Reported measurements

| formula | value [A], measured |
|---|---|
| BaCoSO (Cmcm, powder, 3.5 K): Lattice constant b of the Cmcm cell (the layer stacking axis) at 3.5 K in the antiferromagnetic state with propagation vector (1/2,0,0) | 12.698 |